Bandgap
- Sc(IO3)3: 4.52 eV
- CuScO2: 3.5 eV
- ScNiSb: 0.38 eV
- Sr2ScO3CuS: 3.17 eV
- ScB2: 0 eV
- NiSc2: 0 eV